Ti0.875V0.125O2 is a semiconductor. Its energy gap is 2.59 eV. GdCrO3 is a wide-gap material with an energy gap of 3.21 eV.